Take the band gap of MnCdTe₂ to be around 2.1 eV.

Take the band gap of GaTe to be 1.66 eV.